CuIn2Se3.5 has a band gap of about 1.22 eV. E_g(CuGaS0.5Se1.5) = 1.87 eV.